What is the band gap of iron diarsenide (FeAs2)? It is around 0.2 eV. Consider Th3As4, which has a band gap of 0.43 eV.